Experimental results

When Y5Mo2O12 (C2/m) is measured, the unit cell is 13.10 Å³ per atom. Researchers measured P10Au7I (P-31m) and found that its unit cell is a = 6.18 Å, c = 11.122 Å, 20.44 Å³ per atom.